Measurements on CaMg(CO3)2 (R-3) yield an elastic constant C15 of 10 GPa.